The band gap in Tl2O3 amounts to 1.4 eV. TlInS2 is known to have a band gap of 2.2 eV. TlMg has a band gap of 0 eV. It is a metal. Another example is ScTlS2, with a band gap of 1.51 eV. AuTl has a band gap of 0 eV. It is a metal. The conduction band of TlDyP2Se6 lies 2.03 eV above its valence band. Cs2Tl2Cl6 (E_g = 2.5 eV) is a semiconductor. The conduction band of TlInGe2Se6 lies approximately 2.38 eV above its valence band. Take the band gap of TlSe to be 0.74 eV. Consider TlI, which has a band gap of 2.8 eV.